Ba2InSbSe5 and Na2GeSe3 have band gaps of 1.92 and 2.6 eV, respectively.

InMo6Se8 is a metal, with no band gap.

It takes about 2.0 eV to lift an electron across the band gap of Al0.28In1.72Se3.